The bandgap of CeRh₂As₂ is 0 eV, as it is metallic. Consider CeCd₃P₃, which has a bandgap of 0.75 eV. Ce₂RhIn₈ has a bandgap of 0 eV. It is a metal. The bandgap of CeRhSn is 0 eV, as it is metallic. CeAl₃Ni₂ is metallic, so its bandgap is 0 eV. The accepted value for the bandgap of Ce₆Si₄S₁₇ is around 2.56 eV.